Band gap
- Cs₃ZnI₅: 4.33 eV
- ZnSnSb₂: 0.4 eV
- ZnSb: 0.56 eV
- ZnAs₂: 0.92 eV
- LaZn₁₁: 0 eV
- Cd0.908Zn0.092Te: 1.56 eV